Ti₂GeC is a metal, with no band gap.

It takes around 2.46 eV to lift an electron across the band gap of C₁₈H₁₄N₂O₂S₂.

RbC₈ is a metal (Eg = 0 eV).

SiC (α) has a 3.0 eV band gap.